Take the band gap of MnO2 (β) to be around 0.26 eV.

The band gap in Y2NiMnO6 amounts to 1.68 eV.

DyMn2O5 possesses a band gap of 1.78 eV.

The accepted value for the band gap of Cu2MnSnSe4 is about 0.88 eV.

Mn(SbO2)2 possesses a band gap of 2.65 eV.

What is the band gap of Mn3As2H26S8N10? It is 2.46 eV.